What is the band gap of CsCdInTe3? It is approximately 1.78 eV.

Cs2SnI0.43Cl5.57 possesses a band gap of about 3.32 eV.

GeI2 has a band gap of 2.59 eV.

LiIn(IO3)4's band gap is 4.27 eV.

RbAu(IO3)4 exhibits a band gap of about 2.5 eV.

Sb5O7I has a band gap of about 3.3 eV.

Rb2SnBr5.5I0.5 is characterized by a band gap of about 2.29 eV.

For Bi4BrI3O4, E_g = 1.78 eV.

Cd2P3I's band gap is about 1.74 eV.

Cs2PbI2Cl2 has a 3.04 eV band gap.